Table 5. Bandgap of some solids
Material	Eg (eV)
BaHf0.365Zr0.635S3	1.89
CsZr0.5W1.5O6	3.5
Ba2Hf0.96Zr1.04S6	1.92
AsOsZr	0
ZrBe13	0
Zr5Ge3	0
ZrTiO4	3.65
BaZr0.8Sn0.2O3	4.5
Zr4Pd2O	0
OV3Zr3	0